Experiments find that ZrGe2Rh (Pbam) has a unit cell of a = 9.376 Å, b = 10.516 Å, c = 8.062 Å, 16.56 Å³ per atom.
Experiments find that Ba5In4Sb6 (Pmmn, 120 K) has a unit cell of a = 14.272 Å, b = 18.358 Å, c = 8.271 Å, 36.12 Å³ per atom.
Experiments find that C8H7ClO2Ru (P21/c, 150 K) has a unit cell of a = 8.449 Å.
Experiment gives Ni9Te5Pb6O30 (P6322) a unit cell of a = 10.258 Å, c = 13.554 Å, 12.35 Å³ per atom.
Experiment gives Co2.09Mn1.01Ge0.9 (Fm-3m) a unit cell of a = 5.75 Å.
Experiments find that HoMn2Si2 (I4/mmm) has a unit cell of a = 3.909 Å, c = 10.424 Å, 15.93 Å³ per atom.
Experiment gives SmAl3Pb2O8 (Pn-3m) a unit cell of a = 9.481 Å, 15.22 Å³ per atom.
Experiments find that Zn0.2Cu0.8CrFeO4 (Fd-3m) has a unit cell of a = 8.377 Å.